composition & method & pressure derivative of the bulk modulus \\
\hline
Cd2Os2O7 (Fd-3m, at 4 K, by x-ray diffraction under pressure, on a single crystal) & experiment & 4.2 \\
PbF2 (Pnma, by x-ray diffraction under pressure, on a powder) & experiment & 7.9 \\
B13C2 (R-3m, at 293 K, by x-ray diffraction under pressure, on a single crystal) & experiment & 3.2 \\
MgSiO3 (Pnma, at room temperature, from the equation of state) & experiment & 3.69 \\
CeScO3 (Pnma, give or take 0.6, at room temperature, by x-ray diffraction under pressure, on a powder) & experiment & 4 \\
NiTe2 (P-3m1, at room temperature, by x-ray diffraction under pressure, on a powder) & experiment & 8.1 \\